Experimental results

## NaCl (Fm-3m, 300 K): Volume thermal expansion coefficient of NaCl at 300 K under a hydrostatic pressure of 4 kbar (down from 1.1752e-4 1/K at zero pressure)
Experimental results
value: 1.0737 1e-4 1/K